Measured properties

compound, source, value [muB per cation]
"CrO2 (P42/mnm, powder, 5 K): Magnetization per cation at 5 K in 50 kOe, not saturated, with V replacing 20% of the Cr (ferrimagnetic; undoped CrO2 saturates at 1.89 muB)", measured, 1.13